Cd₄GeSe₆ is a semiconductor. Its band gap is 1.77 eV.

Sr₂V₂Se₃O₁₃ exhibits a band gap of approximately 2.96 eV.

SnS1.25Se0.75 is characterized by a band gap of 1.71 eV.

For Lu₂EuSe₄, the band gap is 1.7 eV.